How wide is the forbidden gap in Zn0.92Cd0.08Se? It's 2.61 eV.

Gd2TiZnO6 has a forbidden gap of 3.8 eV.

The conduction band of Ag0.5In0.5ZnS2 lies about 1.95 eV above its valence band.

For Ba2La2Zn(WO6)2, $E_g$ = 3.75 eV.

The forbidden gap in ZnS0.5Te0.5 amounts to 2.36 eV.

LiZnP exhibits a forbidden gap of 2.04 eV.